RhTeCl
Band gap: 0.7 eV

strontium chloride
Band gap: 7.5 eV